| Material | $E_g$ (eV) |
|---|---|
| In8S2.82Te12.18 | 1.12 |
| Cu2Ga4Te7 | 1.04 |
| Sr2Ni0.6Zn0.4TeO6 | 3.8 |
| Ba2YInTe5 | 1.36 |